Ca4Al2O6Fe2As2 is a metal ($E_g$ = 0 eV).

CaGe3 is metallic, so its gap is 0 eV.

Take the gap of CaCuO2 to be around 1.5 eV.

Take the gap of Ca2NiOsO6 to be about 0.33 eV.